What is the band gap of rhodium triiodide (RhI3)? It is approximately 1.2 eV. What is the band gap of mercuric bromoiodide? It is 2.7 eV. E_g(bismuth(I) iodide (BiI)) = 0.14 eV. Antimony selenoiodide (SbSeI) (E_g = 1.7 eV) is a semiconductor. Ba1.764H2.529I's band gap is 3.1 eV. The band gap in rubidium iodate amounts to about 4.0 eV. It takes 3.65 eV to lift an electron across the band gap of Cs2NaYI6. What is the band gap of AsI3(S8)3? It is approximately 2.31 eV. Ho3GaS6 is known to have a band gap of around 3.03 eV. Holmium niobate's band gap is 4.93 eV.